Reported measurements

- MoTe2 (P63/mmc, spectroscopic ellipsometry): smallest direct gap (lab-measured) 1.06 eV
- AlSb (F-43m): smallest direct gap (lab-measured) 2.22 eV
- MnV2O6 (C2/m, powder, diffuse reflectance): smallest direct gap (lab-measured) 1.44 eV
- CuNbO3 (C2/m, powder, diffuse reflectance): smallest direct gap (lab-measured) 2.09 eV
- GeS0.15Se0.85 (Pnma, room-temperature absorption): smallest direct gap (lab-measured) 1.23 eV
- Al1.02In1.96Ga1.02P4 (F-43m, photoluminescence, 11 K): smallest direct gap (lab-measured) 2.31 eV
- WSe2 (P63/mmc, monolayer, spectroscopic ellipsometry): smallest direct gap (lab-measured) 2.35 eV
- SnS (Pnma, nanostructure, orthorhombic layered, STEM cathodoluminescence, 300 K): smallest direct gap (lab-measured) 1.26 eV
- Cs2AgBi(IBr2)2 (Fm-3m, optical absorption): smallest direct gap (lab-measured) 2.32 eV
- Sb2Se3 (Pnma, film, orthorhombic, UV-vis transmittance and reflectance, 300 K): smallest direct gap (lab-measured) 1.18 eV
- AlAs (F-43m, zinc blende, photoresponse of surface barrier contact): smallest direct gap (lab-measured) 2.9 eV
- Cu3N (Pm-3m, film, cubic anti-ReO3, FTIR transmission and reflection, 300 K): smallest direct gap (lab-measured) 1.68 eV
- LuMnO3 (P63cm, film, direct Tauc plot): smallest direct gap (lab-measured) 1.5 eV
- Ge0.9Sn0.1 (Fd-3m, 59 nm, photovoltage spectroscopy, 82 K): smallest direct gap (lab-measured) 0.53 eV
- FeSi4P4 (P1, powder, diffuse reflectance): smallest direct gap (lab-measured) 1.29 eV
- Al0.411Ga0.589As (F-43m, photoluminescence peak, 293 K): smallest direct gap (lab-measured) 1.94 eV